CoBi3
Band gap: 0 eV

bismuth telluride chloride
Band gap: 0.7 eV

SBT
Band gap: 4.0 eV

BiCu
Band gap: 0 eV

KBiS2 (alloy)
Band gap: 1.23 eV

Bi0.5Y0.5VO4
Band gap: 2.7 eV

Tl2TeBr6
Band gap: 2.06 eV

Cs2SnCl2.68Br3.32
Band gap: 3.55 eV

potassium hexabromotellurate(IV)
Band gap: 2.17 eV

Cs2SnI5.28Br0.72
Band gap: 1.29 eV